The gap in Ba1.724H2.447Cl amounts to around 3.1 eV. What is the gap of lanthanum(III) chloride (LaCl3)? It is 7.0 eV. The conduction band of CuAlBr3Cl lies 4.39 eV above its valence band. For Bi4ClI3O4, Eg = 1.81 eV.